Na8Sn2(Ge2S6)2 has an energy gap of about 2.06 eV. The valence and conduction bands of NaBiMo1.5W0.5O8 are separated by 3.13 eV. Na2Ga2GeS6 has an energy gap of 3.29 eV. NaCu2O2 is a semiconductor whose energy gap is approximately 2.25 eV. The energy gap of Na3Si17 is 0 eV, as it is metallic. NaSb3F10 is a wide-gap material with an energy gap of 5.0 eV. Consider Na6ZnS4, which has an energy gap of approximately 3.47 eV. The energy gap of NaYbO2 is approximately 4.5 eV. What is the energy gap of Na2FeH4C5(N2O)3? It is about 2.45 eV. For sodium niobium oxide, the energy gap is 3.4 eV.